Reported measurements

| composition | unit cell, measured |
|---|---|
| C22H12MnO8 (P-1, 298 K) | 10.54 Å³ per atom |
| Sr2CrSbO6 (C2/m, powder, 295 K) | c = 5.557 Å |
| Gd2Te4O11 (C2/c) | 14.67 Å³ per atom |
| La0.2Na0.3K0.5Fe2As2 (I4/mmm, ThCr2Si2-type tetragonal (122-type)) | a = 3.85 Å, c = 13.21 Å |
| BaCa2Si3O9 (P-1) | 13.27 Å³ per atom |
| Li0.985Ag0.015CeSO (P4/nmm, 298 K) | a = 3.982 Å, c = 8.704 Å |
| LiAlSi2O6 (C2/c) | 9.69 Å³ per atom |
| TaRuSi (Ima2, powder, orthorhombic TiFeSi type, 300 K) | a = 7.132 Å, b = 11.292 Å, c = 6.547 Å |